{"formula": "Fe2O3 (R-3c, powder, 294 K): Slope of the 57Fe magnetic hyperfine field of well-crystallised hematite at 294 K against the Al fraction x = Al/(Al+Fe), for x from 0 to 0.098 (51.78 T at x = 0); negative means that Al lowers the field at the Fe nuclei", "source": "lab-measured", "value [T per unit Al/(Al+Fe)]": -8.2}